formula	unit cell (lab-measured)
SmRu4Sn6 (I-42m)	a = 6.861 Å
MnCoSi (Pnma, polycrystal, 295 K)	a = 5.863 Å, b = 3.689 Å, c = 6.859 Å
Tm2Ni2Sn (P4/mbm)	a = 7.252 Å
Co0.4Ni0.6Zr2 (I4/mcm, 303 K)	a = 6.45 Å, c = 5.336 Å
C22H18N2S6 (Pccn, 271 K)	a = 23.667 Å, b = 13.65 Å, c = 7.173 Å
Cs2SiP2 (Ibam)	a = 14.127 Å, b = 7.462 Å, c = 6.196 Å
CuFe2S3 (Pnma, powder)	a = 6.234 Å, b = 11.12 Å, c = 6.468 Å
Al(VS2)4 (F-43m)	a = 9.688 Å
BaAl2Te4 (I4/mcm)	a = 8.5 Å, c = 6.72 Å
GdP5 (P21/m)	20.33 Å³ per atom
C18H17Cl2NO5 (P1, 296 K)	10.88 Å³ per atom
HoAu2 (I4/mmm)	a = 3.677 Å, c = 8.94 Å, 20.15 Å³ per atom
Li3NdBi2 (P-3m1, 200 K)	a = 4.66 Å, c = 7.422 Å, 23.26 Å³ per atom
Ba0.99Pb0.01SO4 (Pnma)	a = 8.884 Å, b = 5.457 Å, c = 7.157 Å
NaHCN2 (Pbcm)	a = 3.531 Å, b = 10.358 Å, c = 6.486 Å, 11.86 Å³ per atom
Sr2GaTaO6 (I4/m, powder)	a = 5.577 Å
LiBH4O4 (Pbca, 120 K)	a = 7.936 Å, b = 8.522 Å, c = 9.176 Å, 7.76 Å³ per atom
Cd3Ge2As4 (R-3, trigonal (rhombohedral), hexagonal axes, hexagonal setting, 150 K)	a = 7.375 Å, c = 27.415 Å
C8H18N4O6 (P21/c, 250 K)	a = 7.84 Å, b = 6.46 Å, c = 13.77 Å
DyTaO4 (P2/c)	c = 5.32 Å
Pb3AlF9(H2O) (P-1, triclinic aravaipaite, 298 K)	a = 5.664 Å, b = 5.866 Å, c = 12.704 Å
Cu2H3C3I2N3 (Cmc21, 150 K)	a = 15.38 Å, b = 7.725 Å, c = 6.913 Å, 15.79 Å³ per atom
CaCrSi4O10 (P4/ncc, powder)	a = 7.375 Å, c = 15.11 Å
Te2Pd (P-3m1, 113 K)	a = 4.024 Å, c = 5.113 Å, 23.90 Å³ per atom
C16H12O2S9 (P-1, 150 K)	12.78 Å³ per atom
Zr0.96Hf0.04S0.29Se1.71 (P-3m1)	c = 6.091 Å
H2C5N2F4 (P21/c, 296 K)	11.61 Å³ per atom
BaSn0.96Sb0.04O3 (Pm-3m)	a = 4.129 Å
AgBiSe2 (Fm-3m, 295 K)	a = 5.827 Å
CaAu2F12 (P-4m2)	a = 5.019 Å, c = 8.428 Å, 14.15 Å³ per atom
GaSeBr7 (Pc, 208 K)	c = 14.316 Å
Ce0.9477Pr0.0523O2 (Fm-3m, nanostructure)	a = 5.429 Å